composition	thermal conductivity (measured) [W/(m K)]
NaBF4 (Cmcm, polycrystal, 295 K)	1
BaGa4Se7 (Pc, along a, 298 K)	0.74
FeBiO3 (R3c, 295 K)	2.17
FeSe2 (Pnnm, polycrystal, 99.7% dense, subtracted, 300 K)	7.96